Reported measurements

Researchers measured C7H6ClNS (P-1, 294 K) and found that its unit cell is 11.88 Å³ per atom.

Researchers measured Sr5In2As6 (Pbam, 200 K) and found that its unit cell is a = 12.039 Å, b = 13.936 Å, c = 4.382 Å.